Aluminum fluoride has a wider energy gap (11.0 eV) than Ba2SnS3F2 (3.21 eV). The conduction band of NH4Be2BO3F2 lies 8.12 eV above its valence band. For Sr2TiO3F2, $E_g$ = 3.36 eV. Bismuth oxide fluoride is characterized by an energy gap of 3.6 eV. CF0.5 is a semiconductor with an energy gap of 2.2 eV. How wide is the energy gap in LaFS0.25Se0.75? It's about 2.28 eV. Going from argentous fluoride (AgF) to lithium fluoride (LiF), the energy gap rises from 2.8 eV to 13.7 eV. KSrCO3F is known to have an energy gap of 6.36 eV.